The bandgap is 2.01 eV for Ca₅As₂(NH)₂, 2.85 eV for SmHfO₂N, 4.91 eV for CaAlSiN₃ and 1.7 eV for BaNbO₂N.